Task: give the experimental result for Fe3Sn (P63/mmc, at 2 K, by magnetometry, on a single crystal).
Answer: magnetic anisotropy constant -1.23 MJ/m³

Task: give the experimental result for Co3Sn2S2 (R-3m, at 2 K, from magnetisation curves, on a single crystal).
Answer: magnetic anisotropy constant 0.9 MJ/m³